Values from experiment

| compound | unit cell, lab-measured |
|---|---|
| MnNi2Sb (Fm-3m) | a = 6 Å, 13.50 Å³ per atom |
| K3VS4 (Pnma) | a = 9.143 Å, b = 10.59 Å, c = 9.107 Å, 27.56 Å³ per atom |